CsPbBr0.9Cl2.1 is a semiconductor whose band gap is about 2.72 eV.

The accepted value for the band gap of cobalt chloride (CoCl2) is 3.35 eV.

RhTeCl has a 0.7 eV band gap.

Ce3Cl(SiS4)2 (E_g = 2.77 eV) is a semiconductor.